Al5C3N is known to have a band gap of 2.2 eV. How wide is the band gap in Li3AlN2? It's approximately 4.4 eV.